For Ti0.625Mo0.375, the band gap is zero. For Mo6S3Br6, the band gap is 1.64 eV. MgMoO4 is characterized by a band gap of approximately 4.97 eV. For Mo3Al2C, the band gap is zero. For SnMo6S6Se2, the band gap is zero. MoO3 is a semiconductor whose band gap is 3.0 eV. Pb2MoO5 has a band gap of around 4.25 eV. MoP2 is a metal (E_g = 0 eV). The conduction band of NaAl(MoO4)2 lies 4.5 eV above its valence band. For MoBe12, the band gap is zero.